Table 1. Band gap of some solids
Material	E_g (eV)
BaAl₂S₄	4.1
Sr₃AlSb₃	0.7
Zr₂Al	0
Cu1.1Al0.9Se1.9	2.61
Al₂Ru	0.3
Al₂S₃	4.1